Sb2Zr3 is metallic, so its bandgap is 0 eV.

Another example is Sr3.00N0.92O0.060Sb1.00, with a bandgap of 1.15 eV.

Ce3Pt3Sb4 is a narrow-gap material. Its bandgap is 0.08 eV.

RuSb2 is a narrow-gap material. Its bandgap is around 0.3 eV.